The accepted value for the forbidden gap of muriate of potash (KCl) is 8.5 eV. K7NbAs4 is a semiconductor with a forbidden gap of approximately 1.8 eV. It takes around 3.2 eV to lift an electron across the forbidden gap of K3Li2Nb5O15. K2FeGe3Se8's forbidden gap is about 1.95 eV.